It takes 2.49 eV to lift an electron across the band gap of CdAg2(PS3)2.

Consider Tl4CdI6, which has a band gap of 2.8 eV.

For Cd(LuS2)2, Eg = 2.5 eV.

Eg(CdSnSBr2) = 2.72 eV.

For CdCNi3, the band gap is zero.

CdSb possesses a band gap of around 0.45 eV.

Take the band gap of Cd4SiSe6 to be around 1.95 eV.

The valence and conduction bands of Cd2Os2O7 are separated by 0.08 eV.

It takes about 2.28 eV to lift an electron across the band gap of CdIn2S4.

With a band gap of 0.23 eV, Cd3As1.32P0.68 is a narrow-gap material.